| Material | Eg (eV) |
|---|---|
| CuGa0.25In0.75Se2 | 1.13 |
| Sr0.95Ti0.995Cu0.005O3 | 3.3 |